Laboratory data

composition, source, value [As fraction x of the Sb sites]
"Cu3SbS4 (I-42m, powder): Arsenic fraction x in Cu3AsxSb1-xS4 at which tetragonal famatinite and orthorhombic enargite coexist after annealing at 595 degC; with less As the famatinite structure is kept, with more As enargite forms", experimental, 0.8